Some typical values of the gap are 0 eV for PtCoO2, 3.3 eV for K4Nb6O17, 1.36 eV for CsTe2O6, 2.59 eV for Bi5O7I, 0 eV for Os4Al13, 0 eV for OsW, 2.3 eV for Os2Si3, 0 eV for LuOs3B2, 2.0 eV for OsS2 and 0 eV for HfOs2.